ZnI₂
Gap: 4.75 eV

Sr(ZnN)₂
Gap: 1.6 eV

UIr₂Zn₂₀
Gap: 0 eV

ZnSe0.91Te0.09
Gap: 2.42 eV

CeZn
Gap: 0 eV

RbZnAgS₂
Gap: 2.05 eV